Co (Fm-3m): Total saturation moment at 0 K of the disordered fcc alloy with half the Co replaced by Pd, per two atoms (one Co and one Pd) | lab-measured | value 2.33 muB per CoPd